Some typical values of the energy gap are 2.6 eV for Tl₃TaS₄, 1.8 eV for Tl₃VS₄, 0 eV for Tl₂Pt₃ and 2.2 eV for Tl₄SiS₄.